| Crystal | Band gap (eV) |
|---|---|
| GeS0.39Se0.61 | 1.33 |
| Sr1.3Pb0.7GeSe4 | 1.65 |
| GeAs | 0.8 |
| Si0.046Ge0.945Sn0.009 | 0.7 |